## Ba3SiO5 (I4/mcm)
Experimental results
unit cell: a = 7.302 Å, c = 11.218 Å, 16.62 Å³ per atom

## SmB7IO15 (P21/c, 100 K)
Experimental results
unit cell: 14.09 Å³ per atom

## Pr3MoO7 (P212121, 293 K)
Experimental results
unit cell: a = 7.509 Å, b = 7.641 Å, c = 10.895 Å, 14.21 Å³ per atom

## BaGe3Pt (I4mm, powder, 293 K)
Experimental results
unit cell: a = 4.564 Å, c = 10.234 Å

## YbFeGe2O7 (P21/m)
Experimental results
unit cell: 12.21 Å³ per atom

## VPb2O2F5 (P-1, 100 K)
Experimental results
unit cell: a = 5.668 Å, b = 7.349 Å, c = 8.315 Å

## BaCo1.86Ir0.14As2 (I4/mmm, 295 K)
Experimental results
unit cell: a = 3.959 Å, c = 12.656 Å

## Cl2 (Cmce, powder, 22 K)
Experimental results
unit cell: a = 6.145 Å, b = 4.395 Å, c = 8.154 Å

## NpAl2 (Fd-3m)
Experimental results
unit cell: a = 7.785 Å

## C4H12Si (Pnma, 100 K)
Experimental results
unit cell: a = 13.131 Å, b = 8.198 Å, c = 6.329 Å

## Ce4Si2S3O7 (I41/amd, 298 K)
Experimental results
unit cell: a = 12.054 Å, c = 14.235 Å, 16.16 Å³ per atom

## CuH6C4O6 (P21/c, 290 K)
Experimental results
unit cell: 9.76 Å³ per atom

## CdSe (F-43m, film)
Experimental results
unit cell: a = 6.077 Å

## Mn3AsH4O8 (Pnma, 293 K)
Experimental results
unit cell: a = 9.483 Å, b = 13.03 Å, c = 5.339 Å, 10.31 Å³ per atom

## U0.85Lu0.15O2 (Fm-3m)
Experimental results
unit cell: a = 5.424 Å

## Gd3Co0.75Ni1.25 (C2/m)
Experimental results
unit cell: a = 13.408 Å, b = 3.78 Å, c = 9.546 Å

## Cs2Mn3C12O18 (P6/mmm, 293 K)
Experimental results
unit cell: a = 7.844 Å, c = 6.985 Å, 10.63 Å³ per atom

## GaTaO4 (P2/c, powder, 298 K)
Experimental results
unit cell: a = 4.593 Å, b = 5.569 Å, c = 4.965 Å

## C15H26O3S (P1, 293 K)
Experimental results
unit cell: 8.56 Å³ per atom

## Zn2NI (Pnma)
Experimental results
unit cell: b = 6.259 Å

## Ba2Y3Si2O8F5 (Pba2, 293 K)
Experimental results
unit cell: a = 8.886 Å, b = 12.764 Å, c = 5.084 Å, 14.42 Å³ per atom

## La3Re2O9 (P-1)
Experimental results
unit cell: 13.81 Å³ per atom

## NiTe (P63/mmc, 293 K)
Experimental results
unit cell: a = 3.96 Å, c = 5.35 Å

## Sr3Al2Sn2 (Immm)
Experimental results
unit cell: a = 4.465 Å, b = 4.944 Å, c = 19.795 Å, 31.21 Å³ per atom